Table 9. Forbidden gap of some solids
Material	Eg (eV)
LaPt₄Ge₁₂	0
LaCuGa₃	0
La₅Ge₃	0
LaAlO₃	5.6